Reported measurements

Experiments find that KNO3 (Pnma, 298 K) has a unit cell of a = 6.431 Å, b = 5.414 Å, c = 9.166 Å, 15.96 Å³ per atom.
Experiments find that Ag0.95Hg1.00S1.01I0.83Br0.19Cl0.03 (Pmma, 293 K) has a unit cell of a = 9.932 Å, b = 4.622 Å, c = 9.891 Å.
Experiment gives C3H7O6N5 (P-1, 150 K) a unit cell of 9.56 Å³ per atom.
Experiments find that EuAgP (P63/mmc) has a unit cell of a = 4.395 Å, c = 8.057 Å, 22.46 Å³ per atom.
Experiments find that C4H8N5Cl (P-1, 291 K) has a unit cell of 9.85 Å³ per atom.
Experiments find that C5H5NO3 (P-1, 293 K) has a unit cell of a = 4.912 Å, b = 5.691 Å, c = 10.464 Å.
Experiments find that AlNi0.71Cu0.29 (Pm-3m) has a unit cell of a = 2.901 Å.
Experiment gives K4BaV2S8 (Ibam, 153 K) a unit cell of a = 8.955 Å, b = 18.351 Å, c = 9.895 Å, 27.10 Å³ per atom.
Experiments find that Fe2O3 (P41212, powder, tetragonal vacancy-ordered maghemite (gamma), 300 K) has a unit cell of a = 8.346 Å, c = 25.027 Å.
Experiments find that Y4AlSiNO8 (P21/c, powder, 300 K) has a unit cell of a = 7.449 Å, b = 10.393 Å, c = 11.056 Å.
Experiment gives CeFeAsO (P4/nmm, tetragonal ZrCuSiAs-type (1111)) a unit cell of a = 4.002 Å, c = 8.647 Å.
Experiment gives CoCN2 (P63/mmc, 293 K) a unit cell of a = 3.213 Å.